Rb2Au2Cd2S4 exhibits a band gap of 2.81 eV. Au5Al2 is a metal (E_g = 0 eV). Ag3AuTe2 (E_g = 0.58 eV) is a semiconductor. CeAu2Si2 is metallic, so its band gap is 0 eV.